| Material | $E_g$ (eV) |
|---|---|
| cesium sodium indium chloride | 4.9 |
| TmIn₃ | 0 |
| lithium indium sulfide | 3.57 |
| InMo₆Se₈ | 0 |
| CeIn₂Ni₉ | 0 |
| CeInPt₄ | 0 |